| Compound | Band gap (eV) |
|---|---|
| Al0.2Ga0.8Sb | 0.94 |
| FeGa2.724Al0.276 | 0.42 |